The band-gap energy is 6.0 eV for La2O3 and 2.7 eV for Sr2MgMoO6.